Measured properties

composition	unit cell (measured)
MgSiO3 (Pbca, powder, 293 K)	c = 8.82 Å
Th7Rh3 (P63mc)	a = 10.03 Å, c = 6.29 Å, 27.4 Å³ per atom
Ba3Zn2As4 (C2/m, 296 K)	28.1 Å³ per atom
Ba3SmInS6 (R-3c, 153 K)	a = 12.06 Å, c = 13.85 Å, 26.5 Å³ per atom
C3H3Cl (P-1, 154 K)	11.1 Å³ per atom
Ba0.8Sr0.2TiO3 (P4mm, tetragonal perovskite, 300 K)	a = 3.98 Å, c = 4.01 Å
NaLaSiS4 (P21/c, 221 K)	a = 9.31 Å
PNF2 (P21/c)	15.6 Å³ per atom
C9H10ClN3O (P-1, 293 K)	9.9 Å³ per atom
FeH12C2N2Cl4 (Pccn, 150 K)	a = 7.17 Å, b = 7.17 Å, c = 19.06 Å, 11.7 Å³ per atom
CsSmZnTe3 (Cmcm, 153 K)	a = 4.44 Å, b = 16.68 Å, c = 11.77 Å, 36.3 Å³ per atom
CuPb5Se4Cl4O12 (C2/c)	18.4 Å³ per atom
Li2Sb (P-62c)	a = 7.95 Å, c = 6.53 Å, 19.8 Å³ per atom
Zn0.7762Fe0.2238S (P63mc)	a = 3.83 Å, c = 6.28 Å
CsNaSi2O5 (Pna21)	a = 17.07 Å, b = 4.9 Å, c = 13.34 Å, 15.5 Å³ per atom
CaRuO3 (Pnma, powder)	a = 5.53 Å, b = 7.66 Å, c = 5.36 Å